Table 1. Gap of some solids
Material	E_g (eV)
Ba2ZrTiO6	3.3
Ba3GeO	0.58
Ba2ThCu2S5	1.86
BaFe2(PO4)2	1.5
Ba0.35Sr0.65Si2	1.15
BaZr0.8Sn0.2O3	4.5